## LiF (Fm-3m): Transverse electrostriction coefficient M12 of LiF at fixed voltage: half the derivative of the absolute low-frequency permittivity along a cube axis with respect to uniaxial stress along a perpendicular cube axis. Tension is positive, so the negative value means tension lowers the permittivity across the stress
Measured results
value: -1730 pm^2/V^2

## NaCl (Fm-3m): Longitudinal electrostriction coefficient M11 of NaCl, defined as half the derivative of the static absolute permittivity along a cube axis with respect to uniaxial stress along that same axis. Positive means the permittivity rises under tension
Measured results
value: 4030 pm^2/V^2